Reported measurements

Ni3S2 (R32) was studied experimentally, and its unit cell equals a = 5.731 Å, c = 7.119 Å, 13.50 Å³ per atom.
BeH4NF3 (Pc) was studied experimentally, and its unit cell equals 9.49 Å³ per atom.
C17H17N3O4 (P1, 100 K) was studied experimentally, and its unit cell equals 9.09 Å³ per atom.
Sr2CoWO6 (I4/m, powder, 295 K) was studied experimentally, and its unit cell equals a = 5.583 Å, c = 7.977 Å.
As measured, Sb1.24Cr0.76Te3 (R-3m, film) is found to have a unit cell of c = 29.834 Å.
EuGa2Ge4 (Cmcm) was studied experimentally, and its unit cell equals a = 4.157 Å, b = 11.268 Å, c = 13.155 Å.
As measured, Cu2CdGe0.75Sn0.25Se4 (I-42m, 295 K) is found to have a unit cell of a = 5.758 Å, c = 11.12 Å.
As measured, C21H21S (P-1, 296 K) is found to have a unit cell of 9.51 Å³ per atom.
C3H2O3N (P21/c, 293 K) was studied experimentally, and its unit cell equals 10.29 Å³ per atom.
SrLaGaO4 (I4/mmm) was studied experimentally, and its unit cell equals a = 3.844 Å, c = 12.688 Å.
LaCo2P2 (I4/mmm) was studied experimentally, and its unit cell equals a = 3.815 Å, c = 11.04 Å.
CH3N5O4 (P212121, 293 K) was studied experimentally, and its unit cell equals a = 5.058 Å, b = 9.646 Å, c = 10.769 Å, 10.11 Å³ per atom.
TlCu4S3 (P4/mmm, powder, 300 K) was studied experimentally, and its unit cell equals a = 3.894 Å.
As measured, Na4Si23 (Pm-3n, 200 K) is found to have a unit cell of a = 10.197 Å, 19.64 Å³ per atom.
As measured, In6S7 (P21/m) is found to have a unit cell of b = 3.887 Å.
As measured, Cs2PdC2 (P-3m1, powder) is found to have a unit cell of c = 5.298 Å.
KNaS2O7 (P-1) was studied experimentally, and its unit cell equals 14.00 Å³ per atom.
Hf0.8Zr0.2C0.87 (Fm-3m) was studied experimentally, and its unit cell equals a = 4.651 Å.
NbCl4 (C2/m, powder) was studied experimentally, and its unit cell equals b = 6.838 Å.
As measured, Eu2MgSi2O7 (P-421m, 293 K) is found to have a unit cell of a = 8.014 Å, c = 5.171 Å, 13.84 Å³ per atom.
Sm4Co2In0.973Ge4 (C2/m, 173 K) was studied experimentally, and its unit cell equals a = 15.634 Å, b = 4.272 Å, c = 7.113 Å.
V3Sn (Pm-3n) was studied experimentally, and its unit cell equals a = 4.975 Å, 15.39 Å³ per atom.
As measured, TlCrP2O7 (P21/c) is found to have a unit cell of 13.25 Å³ per atom.
TmIn (Pm-3m) was studied experimentally, and its unit cell equals a = 3.739 Å, 26.14 Å³ per atom.
Ba0.65Sr0.35TiO3 (P4mm, 295 K) was studied experimentally, and its unit cell equals a = 3.966 Å, c = 3.974 Å.
As measured, Gd2SnS5 (Pbam, 293 K) is found to have a unit cell of a = 7.733 Å, b = 11.29 Å, c = 3.822 Å.
CeRu4Sn6 (I-42m, tetragonal, non-centrosymmetric) was studied experimentally, and its unit cell equals a = 6.881 Å, c = 9.752 Å.
K2TaCl6 (Fm-3m, powder, cubic K2PtCl6-type, 300 K) was studied experimentally, and its unit cell equals a = 9.979 Å.
As measured, TbFe2Al10 (Cmcm, powder, 1.5 K) is found to have a unit cell of a = 8.939 Å, b = 10.116 Å, c = 8.979 Å.
As measured, BiF3 (Fm-3m) is found to have a unit cell of a = 5.861 Å, 12.58 Å³ per atom.
As measured, BeCr2O4 (Pnma, powder, olivine-type orthorhombic, Pbnm setting, 295 K) is found to have a unit cell of a = 4.555 Å, b = 9.792 Å, c = 5.665 Å.
As measured, EuGa2As2 (P2/m, 100 K) is found to have a unit cell of a = 9.495 Å, b = 4.029 Å, c = 12.424 Å.